Nd is a metal (Eg = 0 eV). The conduction band of Nd2Sn2O7 lies 3.5 eV above its valence band. The conduction band of Nd2Se3 lies 1.6 eV above its valence band. NdNiO3 is a narrow-gap material. Its band gap is approximately 0.2 eV. What is the band gap of Nd4InSbS9? It is 2.12 eV. NdS has no band gap: it is a metal.